Measurements on K2SrTa2O7 (I4/mmm) yield a unit cell of a = 3.986 Å, c = 21.785 Å, 14.42 Å³ per atom. Measurements on UIrSi3 (I4mm, powder, tetragonal BaNiSn3-type) yield a unit cell of a = 4.172 Å, c = 9.96 Å. By experiment, one obtains for BaBi2Nb2O9 (I4/mmm, ceramic, tetragonal Aurivillius (n=2), 300 K) a unit cell of a = 3.941 Å, c = 25.638 Å. By experiment, one obtains for Ni0.513Fe2.462O4 (Fd-3m, 295 K) a unit cell of a = 8.367 Å. By experiment, one obtains for TmAu2 (I4/mmm) a unit cell of a = 3.644 Å, c = 8.896 Å, 19.69 Å³ per atom. By experiment, one obtains for AsS (P21/c, 293 K) a unit cell of 25.13 Å³ per atom. By experiment, one obtains for Zn0.854Mg0.146O (P63mc) a unit cell of a = 3.254 Å, c = 5.189 Å. By experiment, one obtains for C19H24N10NiS2 (P-1, 293 K) a unit cell of 10.76 Å³ per atom. By experiment, one obtains for Cr2CuO4 (I-42d) a unit cell of a = 6.04 Å, c = 7.78 Å, 10.14 Å³ per atom. By experiment, one obtains for C9H5S (P21/c, 120 K) a unit cell of 10.55 Å³ per atom. By experiment, one obtains for CuH8C10Br2N2 (C2/c, 120 K) a unit cell of 11.72 Å³ per atom. Measurements on Ni50Ti5Hf45 (Cmcm, 295 K) yield a unit cell of a = 3.192 Å, b = 9.736 Å, c = 4.095 Å.